Laboratory data

compound & method & unit cell \\
\hline
Sr2CeIrO6 (P21/c, powder, 295 K) & experiment & a = 5.83 Å, b = 5.84 Å \\
Ag3Sb (Pmmn) & experiment & a = 4.85 Å, b = 5.99 Å, c = 5.24 Å, 19.0 Å³ per atom \\